NdOs₄As₁₂ has a bandgap of 0 eV. It is a metal. The accepted value for the bandgap of NaOsO₃ is 0.1 eV. AsOsZr has a bandgap of 0 eV. It is a metal. What is the bandgap of Os₂Si₃? It is 2.3 eV. Sb₂Os is a narrow-gap material. Its bandgap is 0.2 eV. The bandgap of SrOs₄Sb₁₂ is 0 eV, as it is metallic.